Tl2SnS3
Bandgap: 1.44 eV

Tl2Hg3Se4
Bandgap: 1.57 eV

CuTlTe2
Bandgap: 0.9 eV

TlPb2Br0.5I4.5
Bandgap: 2.39 eV